For barium monosulfide (BaS), Eg = 3.8 eV.

The accepted value for the band gap of Li2CdSnS4 is 3.26 eV.

Eg(OsSbS) = 1.2 eV.

Cu2HgSnS4 is a semiconductor whose band gap is about 0.9 eV.

The conduction band of tantalum trisulfide lies approximately 0.14 eV above its valence band.

The valence and conduction bands of ZrSSe are separated by 1.46 eV.